| Compound | E_g (eV) |
|---|---|
| PuBe13 | 0 |
| Be2SiO4 | 8.5 |
| RuBe2 | 0 |
| TaBe12 | 0 |
| NbBe12 | 0 |
| Be0.6Zn0.4O | 5.01 |
| BeO | 10.6 |
| MoBe12 | 0 |
| Cd0.95Be0.05Te | 1.64 |
| BeTe | 2.8 |